Table 7. Band-gap energy of some solids
Material	Eg (eV)
Ca3Cu2O4Cl2	1.4
Ca5Sb2(NH)2	1.88